The band gap of magnesium silicon nitride is 5.6 eV. Consider Tl₂SiSe₃, which has a band gap of around 2.1 eV. Consider magnesium metasilicate (MgSiO₃), which has a band gap of 8.8 eV. Cu₂BaSiSe₄ (Eg = 2.62 eV) is a semiconductor. How wide is the band gap in Ba0.928Ca0.072Si2? It's approximately 1.17 eV. Silicon phosphide is a semiconductor. Its band gap is 1.71 eV. Si₃(BiO₃)₄ is characterized by a band gap of 4.35 eV. The band gap of osmium disilicide (OsSi₂) (1.4 eV) is narrower than that of SrZnSiSe₄ (1.93 eV). Consider SrSi₆N₈, which has a band gap of approximately 3.6 eV.